Band gap
- copper cadmium tin sulphide (Cu2CdSnS4): 1.38 eV
- CdIn2Se4 (α): 1.51 eV
- cadmium difluoride (CdF2): 8.0 eV
- CdAg: 0 eV
- cadmium diphosphide: 2.02 eV
- Cd4HgTe5: 1.05 eV